Laboratory data

[measured] RbI (Fm-3m, powder): Volume decrease of RbI at the pressure-induced NaCl-type to CsCl-type transition near 4 kbar, in percent of the NaCl-type volume at the transition (positive means contraction), from X-ray lattice parameters: value = 13.9 %
[measured] Fe (Im-3m, surface, (100) face, bcc): clean surface, contraction of first interlayer spacing relative to bulk: value = -1.5 %
[measured] AlN (Fm-3m, powder): Volume decrease on going from wurtzite AlN to rocksalt AlN, for rocksalt recovered to ambient conditions (a = 4.045 A), as a percentage of the wurtzite volume; positive means rocksalt is denser: value = 21 %
[measured] PdTe2 (P-3m1): Decrease of the unit-cell volume between ambient pressure and 27 GPa, as a percentage of the ambient volume (positive means shrinkage): value = 17.6 %
[measured] ZrTe3 (P21/m): Approximate contraction of the lattice constant a when all the Zr in ZrTe3 is replaced by Hf (isostructural HfTe3 against ZrTe3); positive means shorter: value = 0.32 %
[measured] AgInTe2 (I-42d, powder): Approximate volume decrease (positive means shrinkage) when chalcopyrite (I-42d) AgInTe2 transforms at 3-4 GPa to a cation-disordered rocksalt-like phase (indexed as Cmcm): value = 14 %
[measured] SrO (Fm-3m): Approximate volume change of SrO at the pressure-induced B1 (NaCl-type) to B2 (CsCl-type) transition at 36 GPa, relative to the B1 volume at the transition (negative means the volume shrinks): value = -13 %
[measured] Ni (Fm-3m): Pd-Pd atomic pair distance in fcc Ni with 20 at.% Pd (Ni80Pd20), relative to the ideal distance of the undistorted average fcc lattice of that alloy; positive means longer: value = 4.4 %
[measured] NiS (R3m): Relative volume increase when NiAs-type (P63/mmc) NiS transforms to R3m millerite, at ambient temperature (positive: millerite is larger), as measured by Merker (1974): value = 2.3 %
[measured] CdO (Fm-3m, film): Relative widening of the optical (absorption-edge) gap of a CdO film after 30 min of annealing in hydrogen, against a non-hydrogenated film: about +3% (positive = wider). Attributed to the Burstein-Moss shift; the amount and site of H are not stated in the abstract: value = 3 %
[measured] Zr (P63/mmc, 295 K): Size of the abrupt decrease (about 17%) in the room-temperature electrical resistance of Zr when it is compressed through the transition out of the hcp phase, near 51-59 kbar. This is a step at the phase transition, not a slope within hcp Zr: value = 17 %
[measured] Na3YCl6 (P21/c, powder): Approximate volume change per formula unit when Na3YCl6 goes from the monoclinic P21/c (P21/n, cryolite) phase, 253.12 cubic angstroms, to the rhombohedral R-3 phase, 261.8 cubic angstroms; positive is expansion: value = 3.4 %
[measured] VO2 (P42/mnm, powder, 293 K): Change in the rutile c lattice constant of V1-xRuxO2 at room temperature as Ru on the V site rises from x = 0.03 to x = 0.15, relative to V0.97Ru0.03O2 (negative means c shrinks): value = -0.1 %
[measured] C24H12 (P21/c): Decrease in the unit-cell volume of beta-coronene on compression from 1.0 to 19.5 GPa, relative to its value at 1.0 GPa (positive means smaller): value = 27.6 %
[measured] Nb3Pt (Pm-3n, powder): Increase of the cubic lattice constant of Nb3Pt when Nb/Pt antisite disorder is frozen in by rapid quenching from 1800 °C (Tc falls to 7.1 K), relative to the annealed, well-ordered sample. Positive is expansion; the change is close to the measurement error: value = 0.02 %
[measured] BiSeI (Pnma, powder): Approximate increase in unit-cell volume across the whole Sb(1-x)Bi(x)SeI solid solution, from SbSeI (x = 0) to BiSeI (x = 1). Positive means BiSeI is the larger, so Sb on the Bi site shrinks the cell; b and c change linearly with composition while a stays nearly constant (Pnma): value = 3.4 %
[measured] HgTe (F-43m, powder): Volume decrease of HgTe at the cinnabar-to-rocksalt step near 8 GPa (positive means shrinkage), the second step from zinc blende to rocksalt; the first step, zinc blende to cinnabar near 1.5 GPa, shrinks it by 11 ± 2 %: value = 3 %
[measured] AlN (P63mc, film): Share of implanted Na atoms (about 7 ppm) that sit on substitutional Al sites in AlN as implanted at room temperature, before annealing (±6 points; 49% are on near-octahedral interstitial sites): value = 35 %
[measured] GeTe (R3m, powder, 600 K): Contraction of the cell volume when rhombohedral (R3m) GeTe turns into the cubic rocksalt phase on heating through 600 K at ambient pressure (positive means the cubic phase is smaller): value = 0.6 %
[measured] InAs (F-43m, film): Change (a - a0)/a0 of the out-of-plane lattice constant, relative to InAs, when Mn replaces 6.9% of the In in a layer held coherently on InAs(001) (negative is a contraction): value = -0.19 %
[measured] BaTe (Fm-3m): Relative volume drop of BaTe at its pressure-induced rock-salt (B1) to CsCl-type (B2) transition at 4.8 GPa (positive means the volume shrinks): value = 13.2 %
[measured] Ca3NbAl3(SiO7)2 (P321): Relative decrease in the piezoelectric stress constant e14 near room temperature on going from the all-gallium end member Ca3NbGa3Si2O14 to Ca3Nb(Ga0.75Al0.25)3Si2O14, that is, as the Ga fraction on the Al/Ga site falls from 1 to 0.75 (positive means smaller in the Al-containing crystal): value = 1.7 %
[measured] Cs2TeBr6 (Fm-3m, powder): Relative decrease of the indirect band gap under hydrostatic (not uniaxial) compression from ambient pressure to 9.5 GPa; a positive value means the gap narrows, from 1.9 eV at ambient pressure, and the crystal stays cubic: value = 10 %
[measured] GeRh (Pnma, polycrystal): Decrease in unit-cell volume on going from orthorhombic MnP-type (Pnma) RhGe to cubic B20 (P2_13) RhGe, both at ambient pressure (120.042 to 114.758 A^3 for four formula units). Positive means B20 is smaller; the printed percentage is relative to the B20 volume: value = 4.6 %